The conduction band of Tl4CdI6 lies 2.8 eV above its valence band.

Tl2SnS3 is known to have a band gap of 1.44 eV.

The band gap in K2TiCu2S4 amounts to 2.04 eV.

The band gap of titanium monosilicide is 0 eV, as it is metallic.